The valence and conduction bands of K₃Sm(AsS₄)₂ are separated by 2.2 eV. Consider K₃GeS₃(OH)(H₂O), which has a band gap of 3.7 eV. K(NiSe)₂ is metallic, so its band gap is 0 eV. The accepted value for the band gap of KAl0.33Te1.67O6 is 2.05 eV. KCu₄Se₃ is a metal (E_g = 0 eV). K₄Ce₂Ta₁₀O₃₀ exhibits a band gap of 2.3 eV. The band gap of K2Mg0.5Zn2.5Se4 is 3.06 eV. KClO₃ possesses a band gap of approximately 8.0 eV. The conduction band of KBiO₃ lies 2.04 eV above its valence band. What is the band gap of KPbBiSe₃? It is approximately 0.58 eV.